CoGeY has a band gap of 0 eV. It is a metal.

What is the band gap of TaGe1.5Si0.5? It has none, as it is a metal.

Another example is RuSi0.5Ge0.5, with a band gap of approximately 0.2 eV.

With a band gap of 1.42 eV, Pb2GeSe4 is a semiconductor.

Ti5Ge3 is a metal (Eg = 0 eV).

Na2In2GeSe6 is characterized by a band gap of about 2.47 eV.

What is the band gap of GeS0.39Se0.61? It is 1.33 eV.

The accepted value for the band gap of Ag2GeS3 is 1.98 eV.

Na2MnGe2Se6 possesses a band gap of around 1.93 eV.

The band gap of Hf5Ge3 is 0 eV, as it is metallic.